Hg₃TaF₆ is a metal, with no band gap. Hg₅In₂Te₈ is known to have a band gap of 0.7 eV. Hf0.3Ti0.7Se2 has a band gap of 0.1 eV. BaHf0.365Zr0.635S3 exhibits a band gap of approximately 1.89 eV.